Band gap
- LaScO₃: 6.0 eV
- Gd1.05Sc0.95Se3: 1.2 eV
- ZnSc2S2.8Se1.2: 1.83 eV
- ScPO₄: 7.2 eV